Mg(SbO₃)₂ has a wider band gap (4.05 eV) than CaMgSi (0.26 eV).